Cs2PtBr6 is characterized by a forbidden gap of 1.88 eV.

With a forbidden gap of 1.29 eV, Cs2SnI5.28Br0.72 is a semiconductor.

Consider CsH3(SeO3)2, which has a forbidden gap of 4.77 eV.

Cs2NaLa0.995Ce0.005Br6 is an insulator with a forbidden gap of 5.95 eV.

With a forbidden gap of about 2.36 eV, Cs3Sb2Br9 is a semiconductor.

The forbidden gap of Cs2SnCl2.68Br3.32 is approximately 3.55 eV.